Ge3Rh5 is a metal, with no bandgap.

What is the bandgap of Cu2CdGeS4? It is around 2.05 eV.

How wide is the bandgap in Li0.9Zn0.1Ge1.9Ga0.1N3? It's 3.72 eV.

The bandgap of Cu2PbGeS4 (1.55 eV) is narrower than that of GeSnS3 (2.23 eV).

Going from Tl4GeSe4 to SrCdGeS4, the bandgap rises from 1.6 eV to 2.6 eV.

Li0.8Zn0.2Ge1.8Ga0.2N3 possesses a bandgap of 3.54 eV.

Ag8GeS6 has a bandgap of about 1.39 eV.

Na2In2GeSe6 is known to have a bandgap of 2.47 eV.